Ta₃Al is a metal, with no band gap. GdAl₃(BO₃)₄ possesses a band gap of approximately 7.08 eV. Mg₃Al₂Si₃O₁₂'s band gap is around 8.7 eV. TiAl₃ is a metal, with no band gap. CoAl is a metal, with no band gap. What is the band gap of Mo₂Ti₂AlC₃? It has none, as it is a metal. It takes about 4.91 eV to lift an electron across the band gap of CaAlSiN₃. Y₂AlGe₃ is a metallic conductor, and has no band gap. Al₂Te₃ has a 2.5 eV band gap. The band gap in (Al0.11Ga0.89)2O3 amounts to about 4.88 eV.